| Material | Band gap (eV) |
|---|---|
| ZnGa2GeN4 | 3.02 |
| BaGe3 | 0 |
| Pb5Ge3O11 | 3.2 |
| GeSe | 1.16 |